Nb₃B₄ is a metal, with no bandgap.

Boron monosulfide ($E_g$ = 3.1 eV) is a wide-gap material.

Magnesium heptaboride has a bandgap of about 1.9 eV.

$E_g$(YSeBO₂) = 3.45 eV.

B₄Rh₄Th is a metal ($E_g$ = 0 eV).

How wide is the bandgap in NH₄Zn₂BO₃Cl₂? It's around 6.53 eV.